Gap
- Bi2Te2S: 0.22 eV
- CsTaGeS5: 1.99 eV
- Ag2GeS3: 1.98 eV
- CCdTS (Cu2CdSnS4): 1.38 eV